| Crystal | Eg (eV) |
|---|---|
| CuTa₂O₆ | 2.4 |
| SrCu₂Sb₂ | 0 |
| CuAl0.75Ga0.25O2 | 3.17 |
| KCuCe₂S₆ | 1.8 |
| CuIn₅Te₈ | 0.94 |
| Ba3In2O5Cu2S0.5Se1.5 | 1.44 |
| Cu₂Te | 1.04 |
| CuTlTe₂ | 0.9 |
| DyOCl | 5.72 |
| CdDy₂S₄ | 2.5 |